Laboratory data

LaMnO3 (Pnma, 295 K): Mn-O bond length at room temperature with 10% of Mn replaced by Ni, fitted as one shell of six oxygens; undoped LaMnO3 in the same study has a Jahn-Teller split of four bonds at 1.94 A and two at 2.21 A by measurement -> value 1.95 A
NiSbS (P213, powder, 295 K): Ni–Se bond length when Se replaces all of the S in NiSbS (isostructural end member NiSbSe, not a dilute dopant), at room temperature by measurement -> value 2.469 A
SiC (F-43m, 3-layer polytype, 295 K): Distance of near-substitutional Mn from the ideal Si site in as-implanted 3C-SiC (1e13 Mn per cm2), lower end of a rough, preliminary range of 0.05-0.20 A by measurement -> value 0.05 A
AlNi (Pm-3m, (110) face): Rippling of the outermost layer of the clean NiAl(110) surface: height of the Al sites above the Ni sites (positive means Al lies further out toward the vacuum; zero for the truncated bulk) by measurement -> value 0.22 A
TlInS2 (R-3m): In-plane lattice constant a of hexagonal P63/mmc TlInS2-III, unchanged from the 3.83 A of the R-3m TlInS2-II that transforms into it at 30 kbar and 400 degC by measurement -> value 3.83 A
CeO2 (Fm-3m): Ce-O nearest-neighbour bond length in CeO2 with 15% of the Ce replaced by La by measurement -> value 2.338 A
NaAlSi (P4/nmm, powder, 295 K): Lattice constant c under 2.2 GPa of hydrostatic pressure (compression on all axes, not biaxial strain), down from 7.40 Å at 0.25 GPa by measurement -> value 7.25 A
InAs (F-43m): Ga-As bond length around a dilute Ga atom on an In site in InAs, minus the Ga-As bond length in pure GaAs (2.448 A); positive means the bond is longer in InAs by measurement -> value 0.04 A
InP (F-43m): Ga-P nearest-neighbour bond length in In0.34Ga0.66P (66% of the In replaced by Ga); the same study finds 2.342 A in pure GaP and 2.531 A for In-P in pure InP by measurement -> value 2.355 A
CaSi2 (P-3m1): Lattice constant a of trigonal CaSi2 compressed by an applied pressure of 15.0 GPa (pressure, not biaxial strain; absolute value, which shrinks as pressure rises) by measurement -> value 3.7554 A
ZrO2 (Fm-3m, powder): Lattice constant of cubic (fluorite) zirconia with 8 mol% Y2O3, compressed to 39.6 GPa in neon at room temperature; the sample is pseudo-cubic tetragonal at ambient pressure and cubic above about 31 GPa by measurement -> value 4.896 A
MgO (Fm-3m): Distance from substitutional Be2+ to the neighbouring O- ion that holds a trapped hole (the [Be]+ centre, not the neutral dopant) in X-irradiated MgO with about 100 ppm Be, from the measured EPR hyperfine constant in the point-dipole approximation; longer than the host's Mg-O distance of about 2.11 A, because Be moves off-centre away from the hole by measurement -> value 2.944 A